Experimental results

| compound | unit cell, measured |
|---|---|
| MgZn3O4 (P63mc) | c = 5.19 Å |
| C4H8O2NBr (P212121, 90 K) | a = 6.14 Å, b = 9.42 Å, c = 11.04 Å, 10.0 Å³ per atom |
| EuCl2 (Pnma) | a = 7.51 Å, b = 4.5 Å, c = 8.93 Å |
| C26H21NO2 (P21, 120 K) | 9.6 Å³ per atom |